By experiment, one obtains for CsPbCl3 (Pnma, drift, 295 K) a hole mobility of 20 cm²/(V s).
Measurements on ScAuSn (F-43m, polycrystal, 2.6e+20 carriers per cm³, Hall, 295 K) yield a hole mobility of 31 cm²/(V s).
Measurements on SnS0.1Se0.9 (Pnma, 98% dense, 2.6e+18 carriers per cm³, Hall, 295 K) yield a hole mobility of 65 cm²/(V s).
Measurements on Pb0.1Sn0.9Se0.1Te0.9 (Fm-3m, 3.6e+20 carriers per cm³, Hall, 295 K) yield a hole mobility of 85.22 cm²/(V s).
By experiment, one obtains for SiC (F-43m, Hall, 295 K) a hole mobility of 100 cm²/(V s).
By experiment, one obtains for Ge0.965Cr0.035Te (R3m, 2.9e+20 carriers per cm³, Hall, 295 K) a hole mobility of 10 cm²/(V s).
By experiment, one obtains for Cr2.04Se3 (R-3, 3e+19 carriers per cm³, Hall, 295 K) a hole mobility of 124 cm²/(V s).
Measurements on Cs2AgBiBr6 (Fm-3m, 1.2e+10 carriers per cm³, Hall, 295 K) yield a hole mobility of 2.36 cm²/(V s).